Some typical values of the band gap are 3.4 eV for Sb4Cl2O5, 3.14 eV for Rb2SnBr3Cl3, 2.91 eV for CsEuCl3, 1.12 eV for Nb3Cl8, 2.8 eV for WO2Cl2, 1.58 eV for Re6Se8Cl2, 3.8 eV for C8H6Cl2N2, 4.83 eV for RbPb2Cl5, 2.42 eV for CsSnBr0.99Cl2.01 and 2.19 eV for Ca2FeClO3.